| compound | heat capacity [J/(mol K)], experimental |
|---|---|
| KAl(SO4)2 (P321, 298.15 K) | 193.1 |
| La(HO)3 (P63/m, 298.15 K) | 117.4 |
| NiO (R-3m, 298.15 K) | 44.4 |
| Li3N (P6/mmm, powder, alpha, hexagonal, 298 K) | 75.2 |
| La3Ga5.5Ta0.5O14 (P321, 300 K) | 446 |
| U3Si (I4/mcm, 298.15 K) | 107.9 |
| CaMgSi2O6 (C2/c, 298.15 K) | 166.8 |
| CaMgSiO4 (Pnma, 298.15 K) | 123 |
| GdAgGe (P-62m, hexagonal ZrNiAl-type, 295 K) | 72.12 |
| GaSe (P-6m2, 300 K) | 47.9 |
| Y3Fe5O12 (Ia-3d, 298 K) | 426.8 |
| LiAlSi2O6 (C2/c, 298.15 K) | 158.9 |
| SrGe3 (I4/mmm, polycrystal, 295 K) | 103 |
| KAlSi3O8 (P-1, 298.15 K) | 202.2 |
| MgCO3 (R-3c, 298.15 K) | 76.1 |
| V (Im-3m, 298.15 K) | 24.9 |
| TiCl3 (R-3, 298.15 K) | 97.2 |
| MnS (Fm-3m, 298.15 K) | 49.98 |
| Ga2Te3 (F-43m, powder, cubic zinc blende with disordered cation vacancies, 298 K) | 125.1 |
| Yb (Fm-3m, polycrystal, 298.15 K) | 25.77 |
| La3TiSb5 (P63/mcm, 300 K) | 224 |
| P (Cmce, 298 K) | 21.55 |
| Ga2Se3 (F-43m, powder, cubic zinc blende with disordered cation vacancies, 298 K) | 120.6 |
| CuBr (F-43m, 298.15 K) | 54.7 |
| Mg3(PO4)2 (P21/c, 298 K) | 213.1 |
| Te (P3121, 298.15 K) | 25.7 |
| Fe (Im-3m, 298.15 K) | 25.1 |
| Li2MoO4 (R-3, 298.15 K) | 132.4 |
| Be (P63/mmc, 298.15 K) | 16.44 |
| Cr23C6 (Fm-3m, 298 K) | 625.2 |
| Mn7SiO12 (I41/acd, powder, braunite, 298 K) | 380.2 |
| Ni3S2 (R32, 298.15 K) | 118.2 |